Values from experiment

[measured] SrCd2As2 (P-3m1): unit cell = a = 4.46 Å, c = 7.42 Å